| Compound | E_g (eV) |
|---|---|
| Li₂SnS₃ | 2.38 |
| copper iron sulfide (CuFeS₂) | 0.53 |
| HfS0.51Se1.49 | 1.35 |
| Cu₂S (chalcocite) | 1.2 |
| trieuropium tetrasulfide (Eu₃S₄) | 1.7 |
| germanium monosulfide (GeS) | 1.65 |
| lithium hexathiohypodiphosphate (Li₄P₂S₆) | 3.74 |
| Cu₃LuS₃ | 1.5 |
| CuAgZnSnS₄ | 1.4 |
| lithium thiogallate | 4.15 |